[measured] Ce2RuZn4 (P4/nmm, from the magnetic susceptibility, on a polycrystal): Curie-Weiss temperature = -2.6 K
[measured] EuCuBi (P63/mmc, in the basal plane, from a Curie–Weiss fit, on a single crystal, for Eu): Curie-Weiss temperature = -11 K